Gap
- Ag7PbP3S12: 2.09 eV
- Li2SrSiS4: 3.94 eV
- CaFeOS: 1.43 eV
- MnS2: 2.0 eV
- ZrS: 0 eV
- NaYbS2: 2.7 eV